Measured properties

composition, source, unit cell
"YbH6C6SNO8 (P21/c, 293 K)", measured, 10.99 Å³ per atom
"GdNi4In (F-43m, polycrystal)", measured, a = 7.072 Å
Mg0.94Al0.06B2 (P6/mmm), measured, "a = 3.08 Å, c = 3.515 Å"
"C12H8IN3 (P-1, 123 K)", measured, 11.20 Å³ per atom
"TlV3O8 (P21/m, 110 K)", measured, c = 7.732 Å
"Zr0.942Y0.058O1.971 (P42/nmc, doped, tetragonal (t1))", measured, "a = 3.605 Å, c = 5.179 Å"
Li2Mn3FeO8 (Fd-3m), measured, a = 8.258 Å
"YMnO3 (Pnma, 50 K)", measured, b = 7.331 Å
"CeB6 (Pm-3m, 100 K)", measured, "a = 4.137 Å, 10.11 Å³ per atom"
"HoNiSn (Pnma, polycrystal)", measured, c = 7.64 Å
"FeSiO3 (Pbca, powder, 293 K)", measured, a = 5.236 Å
"CoNi2S4 (Fd-3m, powder)", measured, a = 9.424 Å
SrLaGaO4 (I4/mmm), measured, "a = 3.84 Å, c = 12.68 Å"
"Co3Sn2S2 (R-3m, powder, 295 K)", measured, "a = 5.37 Å, c = 13.193 Å"
La3SbI3 (I4132), measured, "a = 12.78 Å, 37.27 Å³ per atom"
LaMnSi (P4/nmm), measured, a = 4.181 Å